Values from experiment

| formula | value [at.% V], measured |
|---|---|
| Ta2Ni (I4/mcm, polycrystal, 1473 K): Solubility limit of V in Ta2Ni at 1200 °C, as a share of all atoms: V content of the Ta2Ni phase (66.1 at.% Ta, rest Ni) in equilibrium with bcc Ta and Ni6Ta7; the site V occupies was not determined | 0.9 |